Going from CsPbBr1.5Cl1.5 to WO2Cl2, the band gap rises from 2.72 eV to 2.8 eV.